Cu2CdGeS1.6Se2.4 is known to have a band gap of approximately 1.61 eV.

NaK3Sn3Se8 possesses a band gap of 2.2 eV.

ZnAl2Se4's band gap is around 3.5 eV.

Li2ZnGeSe4 is characterized by a band gap of approximately 2.5 eV.

Consider Pr4Se3O4, which has a band gap of approximately 1.87 eV.

The band gap is 2.7 eV in ZnSe, against 2.49 eV in BaHgGeSe4.

With a band gap of 1.2 eV, CuBi(PSe3)2 is a semiconductor.

PbSeO4 is characterized by a band gap of around 4.3 eV.

Cs2Ga2Se5 is characterized by a band gap of about 2.08 eV.